SrF2 (Fm-3m) by measurement -> unit cell a = 5.8 Å, 16.26 Å³ per atom
Sr2TaN3 (C2/c, powder) by measurement -> unit cell a = 6.005 Å, b = 11.313 Å, c = 12.603 Å
YCo3B2 (P6/mmm) by measurement -> unit cell a = 5.033 Å, c = 3.038 Å, 11.11 Å³ per atom
AsS (P21/c, 296 K) by measurement -> unit cell 24.90 Å³ per atom
SrMnO3 (Pm-3m, powder) by measurement -> unit cell a = 3.806 Å
PrP (Fm-3m) by measurement -> unit cell a = 5.88 Å, 25.41 Å³ per atom
C10H9BrClNO2 (P21, 110 K) by measurement -> unit cell 10.69 Å³ per atom
NaMnO2 (C2/m, powder) by measurement -> unit cell a = 5.672 Å, b = 2.856 Å, c = 5.807 Å